Energy gap
- Ce₄Si₃S₁₂: 2.38 eV
- PbTe0.55Se0.35S0.1: 0.32 eV
- Sr₂MnGe₂OS₆: 3.2 eV
- Li0.6Ag0.4GaS2: 3.4 eV
- CdTm₂S₄: 2.4 eV
- ZnS₂: 2.7 eV
- BaHgSnS₄: 2.77 eV
- Pb₄SCl₆: 2.5 eV
- TaS₃: 0.14 eV
- CaGa₂S₄: 4.2 eV